Iridium (Ir) is a metal, with no gap.

For Ir₂Th, the gap is zero.